Lutetium phosphate (LuPO₄) is characterized by a band gap of 8.27 eV.

LuRu₂ is metallic, so its band gap is 0 eV.

The band gap of Cd(LuS₂)₂ is about 2.5 eV.

What is the band gap of Lu₂CoGa₈? It has none, as it is a metal.

Li₂Co(WO₄)₂ is a semiconductor whose band gap is 2.96 eV.

LiAg₃(RuO₃)₂ has a band gap of 0.1 eV.

Li₂In₂SiS₆ is a wide-gap material with a band gap of around 3.61 eV.

With a band gap of 3.0 eV, Cu0.11Li0.89GaO2 is a semiconductor.

Li₃SrMnN₃ is a semiconductor. Its band gap is 1.11 eV.

LiLaSiS₄ is known to have a band gap of around 3.71 eV.